Tl₂Ge₂S₅'s band gap is 2.6 eV.

Sr₃Ti₂O₅F₄'s band gap is around 3.51 eV.

BIT is known to have a band gap of 3.1 eV.

It takes 3.52 eV to lift an electron across the band gap of lithium hexatitanate (Li₂Ti₆O₁₃).

For Ti₂AlN, the band gap is zero.

The accepted value for the band gap of zirconium titanate is around 3.65 eV.

Another example is LiCu₃TiS₄, with a band gap of 2.23 eV.

What is the band gap of ferrous orthotitanate (Fe₂TiO₄)? It is 2.12 eV.

The accepted value for the band gap of Rb₂TiCu₂S₄ is 2.19 eV.

FeTi has a band gap of 0 eV. It is a metal.